- ZrCo2 (Fd-3m): Lowest Co content x in Co-rich cubic Laves ZrCox (excess Co on Zr sites) at which ferromagnetic order is reported; it is ferromagnetic from x = 2.8 to 3, while stoichiometric ZrCo2 (x = 2) is paramagnetic: value (measured) 2.8 Co atoms per Zr atom